With a band gap of 1.86 eV, TlGaSn2Se6 is a semiconductor. What is the band gap of Tl0.8In0.8Sn0.2Se2? It is 1.79 eV.